Nb3In is a metal, with no band gap. For NbN, the band gap is zero.